Band gap
- Zn₃Ga₂Te₆: 1.53 eV
- PbIn₆Te₁₀: 1.08 eV